Laboratory data

formula & method & value [V/V0] \\
\hline
LaMnPO (P4/nmm, powder): Cell volume at 16 GPa, where the tetragonal phase turns orthorhombic, as a fraction of the ambient-pressure volume (falls from 147 to 130 cubic angstroms) & experiment & 0.88 \\